For ScPdSi, the band gap is zero. Cu₃ScS₃'s band gap is 1.86 eV. Eg(Sc₂O₃) = 6.0 eV. For Ir₂Sc, the band gap is zero. The valence and conduction bands of CeScO₃ are separated by around 2.91 eV. The band gap of Re₂₄Sc₅ is 0 eV, as it is metallic. Eg(Sr₂ScO₃F) = 5.38 eV. RhSc is a metal, with no band gap. For ScNbO₄, the band gap is about 4.8 eV. What is the band gap of B₁₂Sc? It has none, as it is a metal.